La2CaB10O19 is an insulator whose band gap is about 8.3 eV.

The band gap in Ba2MnO2Ag1.86Se2 amounts to about 1.18 eV.